Experimental results

In the laboratory, TiMnO3 (R-3, powder, for Mn, 5 K) shows an ordered moment of 4.529 μB.
In the laboratory, Ni(SbO3)2 (P42/mnm, powder, for Ni, 1.5 K) shows an ordered moment of 1.6 μB.
According to lab measurements, FeBiO3 (R3c, give or take 0.2, including the spin that spreads onto neighbouring oxygen, at 5 K, by inelastic neutron scattering, on a single crystal, for Fe) has an ordered moment of 3.9 μB.
In the laboratory, Tb3NiSi2 (Pnma, at 1.5 K, by neutron diffraction, on a powder, for Tb) shows an ordered moment of 9.1 μB.
According to lab measurements, NiRuMnSn (Fm-3m, L2_1-type with Ni/Ru disorder on 4c/4d, for Mn, 1.5 K) has an ordered moment of 1.69 μB.
According to lab measurements, CuInCr4S8 (F-43m, powder, A-site ordered spinel (breathing pyrochlore), for Cr, 2 K) has an ordered moment of 2.54 μB.
According to lab measurements, SrCo1.974Ni0.026As2 (I4/mmm, for Co, 2 K) has an ordered moment of 0.035 μB.
In the laboratory, Gd3CoNi (C2/m, polycrystal, for Gd, 5 K) shows an ordered moment of 7.37 μB.
According to lab measurements, KFe2Se3 (Cmcm, powder, for Fe, 5 K) has an ordered moment of 2.1 μB.
In the laboratory, MnPt3 (Pm-3m, powder, for Pt, 77 K) shows an ordered moment of 0.17 μB.
According to lab measurements, Nd2ZnIrO6 (P21/c, powder, monoclinic double perovskite, for Ir, 1.8 K) has an ordered moment of 0.72 μB.
In the laboratory, Sr2IrO4 (I41/acd, powder, single-layer Ruddlesden-Popper, tetragonal, for Ir) shows an ordered moment of 0.29 μB.
According to lab measurements, As2NiU (P4/nmm, for U) has an ordered moment of 1.85 μB.
In the laboratory, UAl3Ni2 (P6/mmm, for U) shows an ordered moment of 0.24 μB.
In the laboratory, TbInAg2 (Fm-3m, for Tb, 1.6 K) shows an ordered moment of 5.6 μB.
According to lab measurements, Ba2CoAg2(SeO)2 (I4/mmm, powder, for Co, 5 K) has an ordered moment of 3.97 μB.